Another example is Ag6HgSiSe6, with a band gap of 1.0 eV.

$E_g$(TlHgCl3) = 2.74 eV.